It takes 2.0 eV to lift an electron across the gap of CuNbO3 (monoclinic).

Bi1.5Sb0.5YO4Cl's gap is approximately 2.1 eV.

CuBi2O4 has a 1.75 eV gap.

ThTeO and tantalum dioxyfluoride (TaO2F) have gaps of 1.45 and 4.1 eV, respectively.

Consider NaTePO5, which has a gap of around 3.83 eV.

Calcium pyroniobate has a wider gap (4.3 eV) than NaV2O5 (0.9 eV).

For Cd(SbO3)2, the gap is 3.48 eV.

Gadolinium cuprate exhibits a gap of around 1.41 eV.